CsLi0.2W1.8O6 exhibits a band gap of approximately 3.5 eV. The valence and conduction bands of CsAgSe4 are separated by 1.63 eV. With a band gap of 1.55 eV, Cs2FeAgCl6 is a semiconductor. Going from Cs2MgSn3Se8 to cesium nonachlorodibismuthate (Cs3Bi2Cl9), the band gap rises from 1.92 eV to 3.28 eV. CsSbS6 is known to have a band gap of around 2.25 eV.